Band-gap energy
- Ca2CuO2Cl2: 2.04 eV
- PbSeO3: 3.17 eV